Band gap
- Cu3Cd2In3S8: 1.43 eV
- CuGe2P3: 0.9 eV
- CuS2: 0 eV
- K2Cu2ThS4: 2.17 eV
- CuBi(WO4)2: 1.8 eV
- Cu2WS4: 2.1 eV